Some typical values of the band gap are 3.88 eV for Li6PS5Cl, 2.42 eV for Li2CoSnS4, 0 eV for CaLiAu and 2.17 eV for Li2MnO3.